The band gap is 9.5 eV for barium magnesium tetrafluoride, 2.09 eV for Ba3Sc0.5In1.5O5Cu2S2, 3.22 eV for barium titanium oxide (BaTiO3) and 4.5 eV for BaZr0.8Sn0.2O3.